Experiment gives AlN (P63mc, load 0.5 N, 295 K) a Vickers hardness of 17.7 GPa.
Experiment gives Ta0.079Mo0.921 (Im-3m, load 9.81 N, 300 K) a Vickers hardness of 2.41 GPa.
Experiment gives NiAs2 (Pnnm, load 0.98 N) a Vickers hardness of 6.96 GPa.
Experiments find that Tl8.6Pb0.8Gd0.6Te6 (I4/m, load 0.2 N) has a Vickers hardness of 1.19 GPa.
Experiments find that NbC (Fm-3m) has a Vickers hardness of 18.8 GPa.
Experiments find that Ag3SbS3 (R3c, load 0.196 N) has a Vickers hardness of 0.863 GPa.
Experiments find that Cr (Im-3m, polycrystal, load 9.8 N, 300 K) has a Vickers hardness of 1.25 GPa.
Experiments find that La2Sn2O7 (Fd-3m, polycrystal) has a Vickers hardness of 10.6 GPa.
Experiments find that HfTa4C4.7 (Fm-3m, 97.7% dense, load 9.81 N) has a Vickers hardness of 17.1 GPa.
Experiments find that YTaO4 (C2/c) has a Vickers hardness of 3.71 GPa.
Experiment gives BaZrO3 (Pm-3m, polycrystal, 97% dense, load 2 N) a Vickers hardness of 8.51 GPa.
Experiments find that Ta0.0023Mo0.9977 (Im-3m, load 9.81 N, 300 K) has a Vickers hardness of 1.72 GPa.
Experiment gives Pt0.96Sn0.04 (Fm-3m, load 9.81 N) a Vickers hardness of 1.44 GPa.
Experiment gives CoSbS (Pbca, load 0.147 N) a Vickers hardness of 10.1 GPa.
Experiment gives TiBe12 (I4/mmm, polycrystal, 98.3% dense, load 1.96 N) a Vickers hardness of 9.81 GPa.
Experiments find that Cu2S (P21/c, polycrystal, load 0.1 N) has a Vickers hardness of 0.97 GPa.
Experiments find that TaNbC2 (Fm-3m, 98.7% dense, load 98 N) has a Vickers hardness of 15.2 GPa.
Experiment gives VSb2O5 (C2/c, load 0.49 N) a Vickers hardness of 2.28 GPa.
Experiments find that Pt0.942Ti0.058 (Fm-3m, load 9.81 N) has a Vickers hardness of 1.59 GPa.
Experiment gives SiC (F-43m) a Vickers hardness of 34 GPa.
Experiment gives Si2N2O (Cmc21) a Vickers hardness of 19 GPa.
Experiment gives Hf5Ge3 (P63/mcm, polycrystal) a Vickers hardness of 8.2 GPa.
Experiment gives HfC (Fm-3m) a Vickers hardness of 19 GPa.
Experiment gives Ta3W2C5 (Fm-3m, 99.7% dense) a Vickers hardness of 16 GPa.